For Cs3Bi1.6Sb0.4Br9, E_g = 2.52 eV.

The conduction band of Sr3.00N0.92O0.060Sb1.00 lies 1.15 eV above its valence band.

Mg3Sb1.5Bi0.5 has a forbidden gap of around 0.28 eV.

It takes around 0.23 eV to lift an electron across the forbidden gap of CoSb₃.